What is the band gap of Pt3Th7? It has none, as it is a metal. For Pb3Th, the band gap is zero. Ga2Te3 is a semiconductor. Its band gap is around 1.1 eV. GaSe0.7Te0.3 has a band gap of about 1.79 eV. GaSe0.32Te0.68 has a band gap of approximately 1.77 eV. What is the band gap of Cu0.55Ag0.4InTe2? It is around 0.89 eV. Se0.5Te0.5's band gap is 0.75 eV. The accepted value for the band gap of TmTe is 0.3 eV. Another example is MgTe, with a band gap of about 3.5 eV. The conduction band of ZnCd4Te5 lies 1.64 eV above its valence band.